Reported measurements

SnS (Pnma, ceramic, orthorhombic) by measurement -> band gap 1.07 eV